Experimental results

Ba2GeTe2Se2 (P21/m) was studied experimentally, and its unit cell equals 33.13 Å³ per atom.
As measured, Nd3MnBi5 (P63/mcm, 193 K) is found to have a unit cell of a = 9.544 Å, c = 6.409 Å, 28.09 Å³ per atom.
As measured, BaTiO3 (R3m) is found to have a unit cell of a = 5.654 Å, c = 6.953 Å, 12.83 Å³ per atom.
PAuClF3 (Pnma) was studied experimentally, and its unit cell equals a = 18.366 Å, b = 5.411 Å, c = 4.65 Å, 19.26 Å³ per atom.
CuH14C6O8 (P21/c, 292 K) was studied experimentally, and its unit cell equals 8.71 Å³ per atom.
As measured, BaAlBO3F2 (P-62c, 296 K) is found to have a unit cell of a = 4.888 Å, c = 9.403 Å.
As measured, Co2MnO4 (Fd-3m, powder, cubic spinel) is found to have a unit cell of a = 8.258 Å.
As measured, KCuMoS4 (I-4) is found to have a unit cell of a = 7.929 Å, c = 5.409 Å.
Pr2SeF4 (R-3m) was studied experimentally, and its unit cell equals a = 4.12 Å, c = 23.028 Å.
TlSbSe2 (P21) was studied experimentally, and its unit cell equals 27.74 Å³ per atom.
As measured, RbLuS2 (R-3m, 293 K) is found to have a unit cell of a = 3.991 Å, c = 22.838 Å, 26.25 Å³ per atom.
C7F4IN (Pna21, 180 K) was studied experimentally, and its unit cell equals a = 15.252 Å, b = 8.516 Å, c = 6.182 Å.
As measured, Bi2Ru2O7 (Fd-3m, ceramic, pyrochlore) is found to have a unit cell of a = 10.297 Å.
As measured, Pb2CCl2O3 (P4/mbm) is found to have a unit cell of a = 8.139 Å, c = 8.856 Å, 18.33 Å³ per atom.
H2C3S2 (P21/c, 98 K) was studied experimentally, and its unit cell equals 13.85 Å³ per atom.
As measured, CuH16C6Br4N2O (P21/c, 298 K) is found to have a unit cell of 11.28 Å³ per atom.
C2H3 (C2/c, 133 K) was studied experimentally, and its unit cell equals 7.89 Å³ per atom.
As measured, KZnB3O6 (P-1, 93 K) is found to have a unit cell of 12.24 Å³ per atom.
As measured, Ba2MnH6O6 (P21/c, 298 K) is found to have a unit cell of 11.10 Å³ per atom.
As measured, Li2FeSiO4 (P21, powder, monoclinic P21, 300 K) is found to have a unit cell of a = 8.21 Å, b = 5.01 Å, c = 8.22 Å.
As measured, K2MoCl6 (Fm-3m) is found to have a unit cell of a = 9.85 Å, 26.55 Å³ per atom.
As measured, BaMnBiF (P4/nmm, tetragonal ZrCuSiAs-type, 173 K) is found to have a unit cell of a = 4.52 Å, c = 9.875 Å.
As measured, C8H6CdN4O6S2 (P-1, 300 K) is found to have a unit cell of 12.26 Å³ per atom.
Cr2GaC (P63/mmc) was studied experimentally, and its unit cell equals a = 2.88 Å, c = 12.61 Å.